FeSb2Te
Band gap: 0.27 eV

Cs3Sb0.26Bi1.74Cl9
Band gap: 2.95 eV

Ca5In2Sb6
Band gap: 0.64 eV

CsSbS6
Band gap: 2.25 eV